CH₆BF₄N₃
Bandgap: 6.42 eV

CaMgZnN₂
Bandgap: 2.45 eV

Na₂H₃C₃N₃O₄
Bandgap: 5.06 eV

dimolybdenum nitride
Bandgap: 0 eV

sodium nitrite (NaNO₂)
Bandgap: 3.14 eV

Na₃C₃N₃O₃
Bandgap: 5.06 eV

calcium magnesium nitride
Bandgap: 3.2 eV

C₄H₄N₆O₅
Bandgap: 2.45 eV

MnAs₃H₄S₆N
Bandgap: 2.08 eV

Al₅C₃N
Bandgap: 2.2 eV